- NdFe2Al10 (Cmcm, powder, orthorhombic YbFe2Al10 type, 300 K): unit cell (experimental) a = 9.015 Å
- CsAg3S2 (C2/m, powder): unit cell (experimental) a = 16.175 Å, b = 4.325 Å, c = 8.98 Å
- NiNb2O6 (P42/mnm): unit cell (experimental) a = 4.71 Å
- Cu4As2O9 (Pnma): unit cell (experimental) a = 8.253 Å, b = 6.412 Å, c = 13.789 Å, 12.16 Å³ per atom
- YbCrO3 (Pnma, powder): unit cell (experimental) a = 5.489 Å, b = 7.471 Å, c = 5.183 Å
- C24H30N2O2S2 (P21/c, 173 K): unit cell (experimental) a = 19.297 Å, b = 8.242 Å, c = 15.657 Å
- Mo (Im-3m): unit cell (experimental) a = 3.146 Å, 15.57 Å³ per atom
- BaLiF3 (Pm-3m, powder, 298 K): unit cell (experimental) a = 3.993 Å